Table 6. Forbidden gap of some solids
Material	Eg (eV)
Cd0.9Be0.1Te	1.72
Be22Mo	0
Nb3Be	0
NpBe13	0